The conduction band of Ba₂CaWO₆ lies around 3.6 eV above its valence band.

Another example is Ba₂InO₃F, with a band gap of about 4.28 eV.

Going from Pb2.2Sn0.8O4 to Ba₅(BO₃)₃F, the band gap rises from 2.5 eV to 5.3 eV.

$E_g$(Gd₂Sn₂O₇) = 4.9 eV.

EuO ($E_g$ = 1.12 eV) is a semiconductor.